Consider K10Zn4Ge4S17, which has a band gap of 3.34 eV. The accepted value for the band gap of Sr2ZnCu2(SO)2 is 2.7 eV. E_g(CsDyZnS3) = 3.84 eV. RbHfCuS3 exhibits a band gap of 1.7 eV. As2S3 has a band gap of about 2.5 eV. Hf2Se3S has a band gap of 1.35 eV.